Reported measurements

formula, source, unit cell
"Ir0.55Pt0.45 (Fm-3m, film)", measured, a = 3.87 Å
"ZnTeMoO6 (P21212, 293 K)", measured, "a = 5.04 Å, b = 5.26 Å, c = 8.92 Å, 13.2 Å³ per atom"
Sc6Te2Rh (P-62m), measured, "a = 7.72 Å, c = 3.84 Å, 22.0 Å³ per atom"
"GdFeO3 (Pnma, powder, orthorhombic perovskite, Pbnm setting, 293 K)", measured, "a = 5.35 Å, b = 5.6 Å, c = 7.66 Å"
"CdFe2O4 (Fd-3m, powder)", measured, a = 8.71 Å
GdNi5 (P6/mmm), measured, "a = 4.91 Å, c = 3.96 Å"
"MoSO6 (C2/c, 153 K)", measured, 14.1 Å³ per atom
"Mg0.993Fe0.007B2 (P6/mmm, 295 K)", measured, "a = 3.08 Å, c = 3.52 Å"
Y3Ni0.5SiS7 (P63), measured, "a = 9.76 Å, c = 5.64 Å"
V0.196Pt0.804 (Fm-3m), measured, a = 3.89 Å
"C13H6F3I2N (P212121, 120 K)", measured, "a = 4.23 Å, b = 14.11 Å, c = 23.31 Å, 13.9 Å³ per atom"
"LiGaS2 (Pna21, orthorhombic Pna21)", measured, "a = 6.51 Å, b = 7.86 Å, c = 6.22 Å"
"Ba0.2Eu0.8TiO3 (Pm-3m, 84% dense, 295 K)", measured, a = 3.92 Å
"Hf(CuP)2 (P-3m1, powder)", measured, "a = 3.8 Å, c = 6.16 Å"
"LuNiAl (P-62m, polycrystal)", measured, "a = 6.94 Å, c = 3.76 Å"
Na2MoSeO6 (P213), measured, "a = 8.38 Å, 14.7 Å³ per atom"